Values from experiment

Task: give the experimental result for TiTe2 (P-3m1, by x-ray diffraction under pressure, on a polycrystal).
Answer: pressure derivative of the bulk modulus 7.2